C₁₄H₁₄N₂O₂ possesses a band gap of around 2.5 eV. The band gap in Pb₂WO₅ (C2/m) amounts to approximately 3.9 eV. Sodium tetratungstate (Na₂W₄O₁₃) is a wide-gap material whose band gap is 3.1 eV. What is the band gap of nickel orthophosphate? It is around 4.74 eV.